| Material | Band gap (eV) |
|---|---|
| HoNi0.92Sb | 0.15 |
| VNi2Al | 0 |
| NiF2 | 9.0 |
| Ni3Sn4 | 0 |
| Ni2Mo3O8 | 1.7 |
| Ni3Bi2S2 | 0 |